Zn0.97Cd0.03Se possesses an energy gap of around 2.66 eV.

Cadmium dichloride (CdCl2) is known to have an energy gap of approximately 6.4 eV.